The bandgap is 3.68 eV for Lu0.5Er0.5VO4, 2.0 eV for europium(II) telluride (EuTe), 0 eV for EuCuAs, 0 eV for EuAuAs, 1.7 eV for Lu2EuSe4, 0 eV for EuAuSb, 2.91 eV for cesium europium trichloride, 0 eV for EuFe2P2, 0 eV for EuPt4Ge12 and 0 eV for EuNiGe3.